In the laboratory, InBiS3 (Pnma, film, 500 nm, optical absorption) shows a band gap of 1.3 eV.

According to lab measurements, TiO2 (I41/amd, nanostructure, UV-vis absorption, 295 K) has a band gap of 3.0 eV.

According to lab measurements, GaSe (P-6m2, modulated reflectance at room temperature) has a band gap of 2.0 eV.

In the laboratory, CuGa0.16In0.84Se2 (I-42d, absorption edge from reflectance and transmittance) shows a band gap of 1.1 eV.

In the laboratory, Y3GaO6 (Cmc21, powder, UV-visible absorption) shows a band gap of 5.5 eV.

In the laboratory, Mg0.13Zn0.87O (P63mc, UV-vis transmission, 300 K) shows a band gap of 3.6 eV.

In the laboratory, La3Ga5.5Nb0.5O14 (P321, powder, Ca3Ga2Ge4O14 type, trigonal (also called orthorhombic in the paper), UV-vis absorption, 300 K) shows a band gap of 4.0 eV.

In the laboratory, Ca3Si0.5Ge0.5O (Imma, diffuse reflectance) shows a band gap of 0.8 eV.

According to lab measurements, ZnP2 (P21/c, a direct gap, at an unstated temperature, from exciton absorption spectra) has a band gap of 1.6 eV.

According to lab measurements, GaAs (F-43m, nanostructure, zinc blende, monochromated EELS) has a band gap of 1.4 eV.

In the laboratory, IrSi3As3 (Cm, powder, diffuse reflectance) shows a band gap of 1.2 eV.

In the laboratory, InSb0.976Bi0.024 (F-43m, zinc blende alloy, FTIR transmittance, 300 K) shows a band gap of 0.1 eV.